Table 3. Band-gap energy of some solids
Material	$E_g$ (eV)
rubidium metavanadate	3.1
neodymium hafnate	5.0
La3GaS5O	2.3
Ho4O4Se3	1.34
Li4WO5	4.0
Li2SrTa2O7	3.9
strontium pyroantimonate (Sr2Sb2O7)	4.0
Cu6Ge6O24H12	3.76
InOOH	3.7
CeTi2O6	2.7